NiTa₂ is a metal, with no band gap.

TaB₂ is metallic, so its band gap is 0 eV.

For SrGa₂Te₄, the band gap is 0.93 eV.

SrFe₄Sb₁₂ has no band gap: it is a metal.